| Material | Eg (eV) |
|---|---|
| AgBr0.75I0.25 | 2.45 |
| Tm(IO3)3 | 4.1 |
| Cd2P3I | 1.74 |
| Bi4ClI3O4 | 1.81 |